Li2O
Band gap: 8.0 eV

Be0.6Zn0.4O
Band gap: 5.01 eV

NaInO2
Band gap: 3.9 eV

Sr2YTaO6
Band gap: 4.7 eV

LaTiO3
Band gap: 0.2 eV

In(PO3)3
Band gap: 5.6 eV